Values from experiment

compound, source, refractive index
"CaCO3 (Pnma, powder, at 589 nm, least principal value)", measured, 1.5
"CaZrSi2O7 (C2, at 589 nm, greatest principal value)", measured, 1.7
"Sb2O3 (Fd-3m, at 589 nm)", measured, 2.1
"PbZr0.2Ti0.8O3 (P4mm, film, at 633 nm)", measured, 2.6
"SrAl2(SiO4)2 (C2/c, at 589 nm, greatest principal value)", measured, 1.6
"Bi4Si3O12 (I-43d, at 589 nm)", measured, 2
"LiAlSi2O6 (C2/c, at 589 nm, least principal value)", measured, 1.7
"Be2SiO4 (R-3, at 589 nm, in the basal plane)", measured, 1.7
"ZnSiAs2 (I-42d, at 11000 nm, along c)", measured, 3.2
"ZnN2H6Cl2 (Imma, powder, at 589 nm, least principal value)", measured, 1.6
"CdTe (F-43m, at 1000 nm, 295 K)", measured, 2.8
"ZnP2 (P41212, at 632.8 nm, along c, 293 K)", measured, 3.1
"Cs2CrO4 (Pnma, powder, at 589 nm, greatest principal value)", measured, 1.8
"ScAl9N10 (P63mc, 136 nm, at 1600 nm, in the basal plane)", measured, 2.2
"CaH2CClO3 (C2/m, at 589 nm, greatest principal value)", measured, 1.7
"Al0.363Ga0.637N (P63mc, at 750 nm, in the basal plane)", measured, 2.2
"Na3AlF6 (P21/c, at 589 nm, least principal value)", measured, 1.3
"BaBr2O7H2 (C2/c, powder, at 589 nm, greatest principal value)", measured, 1.7
"NaClO3 (P213, powder, at 589 nm)", measured, 1.5
"Na2MgS2O12H8 (P21/c, powder, at 589 nm, least principal value)", measured, 1.5
"MgO (Fm-3m, polycrystal, at 1000 nm, 293 K)", measured, 1.7
"NiCO3 (R-3c, at 589 nm, in the basal plane)", measured, 1.9
"Na2SO4 (Fddd, at 589 nm, least principal value)", measured, 1.5
"Ca2SiO4 (P21/c, at 589 nm, middle principal value)", measured, 1.7
"SiC (P63mc, 4-layer polytype, at 691 nm, in the basal plane, 300 K)", measured, 2.6
"Al2O3 (R-3c, in the basal plane)", measured, 1.8
"ZnSO4 (Pnma, at 589 nm, greatest principal value)", measured, 1.7
"Mn3O4 (I41/amd, at 671 nm, in the basal plane)", measured, 2.5
"MgF2 (P42/mnm, at 546 nm, in the basal plane, 293 K)", measured, 1.4
"Sr0.415Ca0.585SiO3 (C2/c, at 589 nm, greatest principal value)", measured, 1.6
"GaP (F-43m, at 10000 nm)", measured, 3
"BiOCl (P4/nmm, at 589.3 nm, in the basal plane)", measured, 2.1